{"formula": "Cs2TeH6O10 (P21/c)", "source": "lab-measured", "unit cell": "14.70 Å³ per atom"}
{"formula": "Na3Co2SbO6 (C2/m, powder, 295 K)", "source": "lab-measured", "unit cell": "a = 5.356 Å, b = 9.27 Å, c = 5.649 Å"}
{"formula": "BaAu2O4 (I41/a)", "source": "lab-measured", "unit cell": "a = 6.43 Å"}
{"formula": "TaTlGe3O9 (P-6c2)", "source": "lab-measured", "unit cell": "a = 7.036 Å, c = 10.124 Å, 15.50 Å³ per atom"}
{"formula": "EuMo6S8 (P-1)", "source": "lab-measured", "unit cell": "18.69 Å³ per atom"}
{"formula": "K2Cr2O7 (P-1, 296 K)", "source": "lab-measured", "unit cell": "16.49 Å³ per atom"}
{"formula": "ZrIn3 (I4/mmm)", "source": "lab-measured", "unit cell": "a = 4.238 Å, c = 9.786 Å"}
{"formula": "C10H9N2O2 (P-1, 296 K)", "source": "lab-measured", "unit cell": "9.52 Å³ per atom"}
{"formula": "GdVO3 (Pnma)", "source": "lab-measured", "unit cell": "c = 5.342 Å"}
{"formula": "HoInAg2 (Fm-3m)", "source": "lab-measured", "unit cell": "a = 6.893 Å, 20.47 Å³ per atom"}
{"formula": "Cu2SiSe3 (Cc)", "source": "lab-measured", "unit cell": "a = 6.669 Å, b = 11.797 Å, c = 6.633 Å"}
{"formula": "PrMnSbO (P4/nmm)", "source": "lab-measured", "unit cell": "a = 4.187 Å, c = 9.46 Å"}
{"formula": "InCuW2O8 (C2/c)", "source": "lab-measured", "unit cell": "11.68 Å³ per atom"}
{"formula": "Cu0.60In0.20Sn0.20 (P63/mmc, hexagonal eta, NiAs/Ni2In-type, 300 K)", "source": "lab-measured", "unit cell": "a = 4.247 Å, c = 5.161 Å"}
{"formula": "Cs4Mg3CaF12 (R-3m, 296 K)", "source": "lab-measured", "unit cell": "a = 6.22 Å, c = 29.812 Å"}
{"formula": "DyCo2Si2 (I4/mmm)", "source": "lab-measured", "unit cell": "a = 3.936 Å, c = 9.75 Å, 15.10 Å³ per atom"}
{"formula": "LaAgSb2 (P4/nmm, powder, tetragonal ZrCuSi2-type)", "source": "lab-measured", "unit cell": "a = 4.391 Å, c = 10.848 Å"}
{"formula": "BP (F-43m)", "source": "lab-measured", "unit cell": "a = 4.538 Å, 11.68 Å³ per atom"}
{"formula": "ScTeO3F (Pnna, 293 K)", "source": "lab-measured", "unit cell": "a = 5.774 Å, b = 22.062 Å, c = 5.5 Å, 14.60 Å³ per atom"}
{"formula": "Tb2Mo2Se2O13H2F2 (Pmn21, orthorhombic polar Pmn21, 293 K)", "source": "lab-measured", "unit cell": "a = 7.063 Å, b = 9.077 Å, c = 8.976 Å"}
{"formula": "Ba2LiAlSi2 (P4/nmm, PbFCl type, tetragonal, 200 K)", "source": "lab-measured", "unit cell": "a = 4.557 Å, c = 7.558 Å"}
{"formula": "Cs2ReCl6 (Fm-3m, powder, 7 K)", "source": "lab-measured", "unit cell": "a = 10.151 Å"}
{"formula": "SmMn2Ge2 (I4/mmm, powder)", "source": "lab-measured", "unit cell": "a = 4.064 Å, c = 10.892 Å"}
{"formula": "Cr3RhN (Pm-3m)", "source": "lab-measured", "unit cell": "a = 3.854 Å"}
{"formula": "Nd2Pd2.11Mg0.89 (P4/mbm)", "source": "lab-measured", "unit cell": "a = 7.744 Å"}
{"formula": "Nd11Ni4In9 (Cmmm, polycrystal)", "source": "lab-measured", "unit cell": "c = 3.732 Å"}
{"formula": "CdCr2S4 (Fd-3m, cubic spinel, 300 K)", "source": "lab-measured", "unit cell": "a = 10.247 Å"}
{"formula": "Nb3SBr7 (P3m1)", "source": "lab-measured", "unit cell": "a = 7.101 Å, c = 6.304 Å"}
{"formula": "C3H3I (P-1, 173 K)", "source": "lab-measured", "unit cell": "13.79 Å³ per atom"}
{"formula": "Ba(GeAs)2 (P42mc)", "source": "lab-measured", "unit cell": "a = 7.786 Å, c = 8.664 Å"}
{"formula": "LuH18C3S3O18F9 (P63/m)", "source": "lab-measured", "unit cell": "a = 13.259 Å, c = 7.751 Å, 11.35 Å³ per atom"}
{"formula": "MgO (Fm-3m, rock salt)", "source": "lab-measured", "unit cell": "a = 4.211 Å"}